CsBaAsS₄ has a 2.91 eV bandgap. For SrPd₂As₂, the bandgap is zero. Boron monoarsenide (BAs) is characterized by a bandgap of about 1.82 eV. Ba₂As₂Se₅ has a bandgap of about 1.45 eV.